Measured properties

composition & method & value [GPa] \\
\hline
CoSn (P6/mmm, 295 K): Pressure up to which CoSn, compressed at room temperature, keeps its ambient P6/mmm (B35) structure with no phase transition; a lower bound on its stability range, not a transition pressure & experiment & 25 \\